Values from experiment

composition & method & unit cell \\
\hline
Pd0.75Fe0.25 (Fm-3m) & experiment & a = 3.849 Å \\
Co3BO5 (Pbam) & experiment & a = 9.296 Å, b = 11.948 Å, c = 2.974 Å, 9.17 Å³ per atom \\